| Crystal | Eg (eV) |
|---|---|
| SrSiN2 | 4.2 |
| SrZnSnSe4 | 2.14 |
| Sr2InSbO6 | 4.2 |
| SrAl12O19 | 7.6 |
| Li3SrMnN3 | 1.11 |
| Sr0.95La0.05TiO3 | 3.02 |